Some typical values of the energy gap are 0.54 eV for KSnSb, 3.27 eV for Rb7Sb3Cl16, 0.5 eV for Ga0.75In0.25Sb, 0.82 eV for TlSbSe2, 1.6 eV for Ag5SbS4 and 1.1 eV for Ca6Sb0.94Bi1.06N2.